What is the bandgap of Cs2MnP2Se6? It is approximately 2.19 eV.

For CsYbZnS3, the bandgap is 2.61 eV.

The valence and conduction bands of Cs2BiAgBr6 are separated by around 2.19 eV.

The bandgap in CsTaN2 amounts to 2.2 eV.